mercury thiogallate (HgGa2S4)
Band gap: 2.84 eV

Zn0.07Ga0.93N0.93O0.07
Band gap: 2.89 eV

gallium (Ga)
Band gap: 0 eV

MnGa4
Band gap: 0 eV